It takes around 1.91 eV to lift an electron across the forbidden gap of KV3O8.

V3Au is a metal ($E_g$ = 0 eV).

How wide is the forbidden gap in ScV0.2P0.8O4? It's approximately 4.18 eV.

KVO3 ($E_g$ = 3.1 eV) is a wide-gap material.

CrVO4's forbidden gap is 2.6 eV.

$E_g$(Ba3(VO4)2) = 3.8 eV.

YbVO4 possesses a forbidden gap of around 3.79 eV.

VC0.5 is a metal ($E_g$ = 0 eV).

The accepted value for the forbidden gap of Mg3(VO4)2 is around 3.85 eV.

RbV3Sb5 has a forbidden gap of 0 eV. It is a metal.